Another example is CsCu2Br3, with a forbidden gap of about 3.89 eV.

How wide is the forbidden gap in CuTaN2? It's about 1.5 eV.

CuP2 is a semiconductor whose forbidden gap is approximately 1.55 eV.

With a forbidden gap of 2.43 eV, CuGaS2 is a semiconductor.

CuGa3S5's forbidden gap is around 2.4 eV.

What is the forbidden gap of Cu3O4V? It is approximately 1.17 eV.

For Cu2O, the forbidden gap is approximately 2.1 eV.

For CuSbS2, $E_g$ = 1.5 eV.

Cu2.05Mn0.98Sn0.99Se4 has a 1.21 eV forbidden gap.

The valence and conduction bands of CuGaS1.5Se0.5 are separated by about 2.29 eV.